Copper magnesium tin sulfide (Cu₂MgSnS₄) possesses a band gap of about 1.6 eV.

With a band gap of approximately 2.3 eV, Cu0.68Ga0.64Ge0.35S2 is a semiconductor.